Values from experiment

## LaCo5 (P6/mmm, from hard-axis magnetisation curves)
Measured results
direction of the moments: along c

## TbMn6Sn6 (P6/mmm, at 5 K, by neutron diffraction, on a single crystal)
Measured results
direction of the moments: along c

## KRuO4 (I41/a)
Measured results
direction of the moments: along c

## DyFeO3 (Pnma, of the Fe moments, below 41 K, by neutron diffraction, on a single crystal, for Fe)
Measured results
direction of the moments: along the 5.6 Å axis